CsAgPSe₃'s bandgap is 2.55 eV. The bandgap of GaP0.5As0.5 is about 2.03 eV. Pb₃P₂S₈ exhibits a bandgap of around 2.4 eV. The valence and conduction bands of UFe₄P₁₂ are separated by 0.05 eV. With a bandgap of around 0.13 eV, CeFe₄P₁₂ is a narrow-gap material. Consider FePS, which has a bandgap of 0.25 eV.